Measured properties

| compound | unit cell, lab-measured |
|---|---|
| CuSO4 (Pnma) | a = 8.409 Å, b = 6.709 Å, c = 4.833 Å |
| Fe5Ge3 (P63/mmc, polycrystal) | a = 4.02 Å, c = 5.024 Å |